$E_g$(BaSrTa2(NO2)2) = 1.95 eV. SrNdCuS3 is characterized by a forbidden gap of around 1.94 eV. The accepted value for the forbidden gap of SrTmCuS3 is about 2.57 eV. SrGe3 is a metal ($E_g$ = 0 eV).